In the laboratory, TaTe2 (C2/m, 1T' monoclinic, high-temperature 3x1 phase, in the basal plane, 300 K) shows a resistivity of 210 μΩ cm.

According to lab measurements, Dy (P63/mmc, polycrystal, 295 K) has a resistivity of 93 μΩ cm.

In the laboratory, U(SiIr)2 (P4/nmm, along c, 295 K) shows a resistivity of 400 μΩ cm.

In the laboratory, CuPd (Pm-3m, polycrystal, 295 K) shows a resistivity of 5.5 μΩ cm.

According to lab measurements, Ti2InC (P63/mmc, polycrystal, 295 K) has a resistivity of 20 μΩ cm.

In the laboratory, CeAl1.02Si0.98 (I41/amd, 298 K) shows a resistivity of 68 μΩ cm.

In the laboratory, Ti3AlC2 (P63/mmc, polycrystal, 300 K) shows a resistivity of 35 μΩ cm.

In the laboratory, OsB2 (Pmmn, ceramic, orthorhombic, 300 K) shows a resistivity of 36 μΩ cm.

According to lab measurements, Cu3P (P63cm, film, 295 K) has a resistivity of 46 μΩ cm.

In the laboratory, FeSe (P4/nmm, in the basal plane, 300 K) shows a resistivity of 510 μΩ cm.

In the laboratory, Sc (P63/mmc, along c, 295 K) shows a resistivity of 27 μΩ cm.

In the laboratory, Fe0.96Pt4.04 (Fm-3m, 295 K) shows a resistivity of 107 μΩ cm.